BaPb0.75Bi0.25O3 has no band gap: it is a metal. Bi2Pb has a band gap of 0 eV. It is a metal. Pb3Nb2O8 is a semiconductor whose band gap is around 2.72 eV. La2PbSe4 (E_g = 1.26 eV) is a semiconductor. With a band gap of approximately 2.95 eV, Pb3Nb4O13 is a semiconductor. For PbBiO2Br, the band gap is approximately 2.47 eV. Pb3Th is a metal, with no band gap. What is the band gap of PbS0.5Se0.5? It is approximately 0.33 eV. V3Pb is a metal (E_g = 0 eV). Another example is CsPbBr1.5Cl1.5, with a band gap of 2.72 eV.